Reported measurements

[experimental] Mn0.9W0.1CoGe (P63/mmc, 295 K): unit cell = a = 4.079 Å, c = 5.292 Å
[experimental] CeRhIn5 (P4/mmm, tetragonal HoCoGa5-type, 1.9 K): unit cell = a = 4.638 Å, c = 7.521 Å
[experimental] Cu3AsS4 (Pmn21, 293 K): unit cell = a = 7.399 Å, b = 6.428 Å, c = 6.145 Å
[experimental] CsCeCdSe3 (Cmcm, 153 K): unit cell = a = 4.388 Å, b = 15.758 Å, c = 11.424 Å, 32.91 Å³ per atom
[experimental] Ca0.9425Gd0.0575F2.0575 (Fm-3m, 295 K): unit cell = a = 5.483 Å
[experimental] K2PtAs2 (Cmcm): unit cell = b = 14.106 Å
[experimental] RbGdS2 (R-3m): unit cell = c = 22.9 Å
[experimental] ScCuO2 (P63/mmc, 300 K): unit cell = a = 3.219 Å, c = 11.404 Å, 12.79 Å³ per atom
[experimental] Tm10RuAl3 (P63/mmc): unit cell = a = 9.359 Å, c = 9.428 Å
[experimental] CrMnGaC (P63/mmc, film, 33.5 nm): unit cell = a = 2.897 Å, c = 12.596 Å
[experimental] K2Se (Fm-3m): unit cell = a = 7.676 Å, 37.69 Å³ per atom
[experimental] FeSi (P213): unit cell = a = 4.483 Å
[experimental] Na2SrV2CoO8 (P21/c, 293 K): unit cell = 12.87 Å³ per atom
[experimental] Cu2ZnSn0.4Ge0.6Se4 (I-4): unit cell = a = 5.648 Å, c = 11.17 Å
[experimental] H2C6I2BrCl (P21, 173 K): unit cell = 19.05 Å³ per atom
[experimental] CeNi5 (P6/mmm): unit cell = a = 4.878 Å, c = 4.006 Å